[measured] CdS (P63mc, 77 K): Fractional change of the intrinsic (lattice-limited) electron Hall mobility of CdS per unit compressive uniaxial stress, at liquid-nitrogen temperature, uncertainty 0.5 in the same unit. Negative means that the mobility falls under compression (about 2.9% per 100 MPa). The stress was uniaxial, not biaxial, applied along or across the c axis; the source's abstract gives one coefficient and no separate value for each direction: value = -2.9 1e-11 cm2/dyn